Experimental results

formula & method & magnetic order \\
\hline
Eu3Ge5 (Cmcm, by magnetic susceptibility) & experiment & antiferromagnetic \\
Co2B2O5 (P-1, down to 4.2 K, by magnetisation and heat capacity, on a single crystal) & experiment & antiferromagnetic \\
Yb2Pd2In (P4/mbm, down to about 0.1 K, from the specific heat, on a polycrystal) & experiment & none \\
Ta2FeO6 (P42/mnm, at 2 K, by neutron Laue diffraction, on a single crystal) & experiment & antiferromagnetic \\
CeRhC2 (P43, incommensurate, with k = (1/2, 1/2, 0.228), at 0.3 K, by neutron diffraction, on a powder) & experiment & antiferromagnetic \\
TbIrGe2 (Immm, by neutron diffraction and magnetometry, at low temperature) & experiment & antiferromagnetic \\
LaVGe3 (P63/mmc, by magnetic measurements, on a polycrystal) & experiment & none \\
Fe2.5V0.5Ge (Fm-3m, cubic L21 Heusler, 5 K) & experiment & ferromagnetic \\
PbMnTeO6 (P312, powder, trigonal layered, ordered Mn/Te octahedra) & experiment & antiferromagnetic \\
TbRh3B (Pm-3m, at 2 K, by magnetisation measurements, on a polycrystal) & experiment & ferromagnetic \\
K(NiS)2 (I4/mmm, down to 5 K, by neutron diffraction, on a powder) & experiment & none \\
NdRhGe (Pnma, of the Nd moments, with collinear moments, at low temperature, for Nd) & experiment & antiferromagnetic \\